CaMgZnN₂ is characterized by a band gap of around 2.45 eV. The band gap of BaZn₂As₂ (0.23 eV) is narrower than that of CsZnErSe₃ (2.63 eV). Consider zinc metatitanate, which has a band gap of 3.1 eV. It takes around 4.76 eV to lift an electron across the band gap of Zn0.4Mg0.6WO4. Zinc(II) selenide's band gap is about 2.7 eV. Another example is zinc ferrite, with a band gap of 1.9 eV. Zn₂Te₃O₈ has a 3.75 eV band gap. Another example is Sr2Ni0.2Zn0.8TeO6, with a band gap of around 4.05 eV. For Li0.5Zn0.5Ge1.5Ga0.5N3, Eg = 3.27 eV.